What is the gap of Pb2GeS4? It is around 2.29 eV.

SnS is a semiconductor. Its gap is around 1.08 eV.

How wide is the gap in HfS2? It's 1.96 eV.

With a gap of 0.35 eV, KFeS2 is a narrow-gap material.

ZnS0.5Te0.5 (E_g = 2.36 eV) is a semiconductor.

CsGaSnS4 (E_g = 3.02 eV) is a wide-gap material.

PbSnS2 is known to have a gap of around 1.05 eV.

For ZnEuGeS4, the gap is around 2.26 eV.

BaCdGeS4 has a gap of around 2.58 eV.

FeC2(SN)2 is a wide-gap material with a gap of 3.2 eV.